Cu₂MnSnSe₄'s energy gap is 0.88 eV.

CsSnI₂Br has a 1.4 eV energy gap.

What is the energy gap of CoSn₃? It has none, as it is a metal.

It takes 3.96 eV to lift an electron across the energy gap of Sn(IO₃)₄.

Take the energy gap of CsBa₂SnS₄Cl to be 2.6 eV.

SnI₂ has an energy gap of 2.4 eV.

USn₃ is a metal (E_g = 0 eV).

Li₂MnSn₃S₈ has a 1.28 eV energy gap.

Nb₄Sn is a metallic conductor, and has no energy gap.

Na₄SnSe₄ (E_g = 2.17 eV) is a semiconductor.